Values from experiment

Xe (Fm-3m, film) | experimental | electron affinity 0.5 eV
C (Fd-3m, surface, (100) face, diamond, (2x1) reconstructed) | experimental | electron affinity 0.53 eV
AlSb (F-43m, (110) face) | experimental | electron affinity 3.6 eV
Cs3Sb (Fm-3m, film) | experimental | electron affinity 0.45 eV
InAs (F-43m) | experimental | electron affinity 4.9 eV
ZnO (P63mc, film, wurtzite) | experimental | electron affinity 4.02 eV
Cu2O (Pn-3m, film, cuprite) | experimental | electron affinity 2.9 eV
GeSe (Pnma) | experimental | electron affinity 4.27 eV
GaN (P63mc, (10-10) face) | experimental | electron affinity 4.06 eV
BaSi2 (Pnma, film) | experimental | electron affinity 3.2 eV
CsK2Sb (Fm-3m, film) | experimental | electron affinity 1.1 eV
CsAu (Pm-3m, film) | experimental | electron affinity 1.5 eV
CH(NH2)2SnBr3 (Pm-3m, film) | experimental | electron affinity 3.6 eV
CaSe (Fm-3m) | experimental | electron affinity 2.32 eV
CH(NH2)2SnI3 (Pm-3m, film) | experimental | electron affinity 4.12 eV